AuSn is a metallic conductor, and has no gap.

KPAuSe3 is known to have a gap of 1.93 eV.

Au5Al2 has a gap of 0 eV. It is a metal.

ScAlAu2 is a metal (Eg = 0 eV).